Another example is LiYF4, with a gap of about 10.3 eV.

CeSF is a semiconductor whose gap is 2.08 eV.

How wide is the gap in KF? It's approximately 10.8 eV.

$E_g$(SnI2(O3F)2) = 4.08 eV.

What is the gap of LiF? It is 13.7 eV.

InF3 ($E_g$ = 8.2 eV) is an insulator.

Sr2TiO3F2 has a gap of 3.36 eV.

BiB2O4F ($E_g$ = 4.43 eV) is a wide-gap material.

The gap in EuAgSeF amounts to 2.11 eV.

CH6BF4N3 is an insulator. Its gap is approximately 6.42 eV.